Values from experiment

BaMgF4 (Cmc21, absorption onset from transmission and excitation spectra) by measurement -> optical gap 9.5 eV
Cs2TeBr6 (Fm-3m, powder, UV-visible absorption) by measurement -> optical gap 2.68 eV